Ag6PS5Br is a semiconductor. Its band gap is approximately 1.95 eV.

The accepted value for the band gap of KZrCuS3 is about 1.4 eV.